Table 5. Gap of some solids
Material	$E_g$ (eV)
strontium iron niobate (Sr₂FeNbO₆)	2.06
strontium yttrate	6.1